Reported measurements

Q: What Debye temperature has been measured for Cu3SbSe4 (I-42m, polycrystal, 96.6% dense, elastic)?
A: 238 K.

Task: give the experimental result for Ag8SiS6 (Pna21, polycrystal, elastic, 300 K).
Answer: Debye temperature 163.8 K